Energy gap
- Cu₂BaSiSe₄: 2.62 eV
- Ba₄Ge₃S₉Cl₂: 2.91 eV
- Ba₂ScTaO₆: 4.66 eV
- Ba₂MgMoO₆: 2.7 eV
- KBa₂SnS₄Cl: 2.3 eV
- Ba2As1.25Sb0.75S5: 1.82 eV
- Ba₃N: 0 eV
- BaPd(IO₃)₄: 1.97 eV
- BaTa₂V₂O₁₁: 2.36 eV
- barium fluoride bromide: 8.3 eV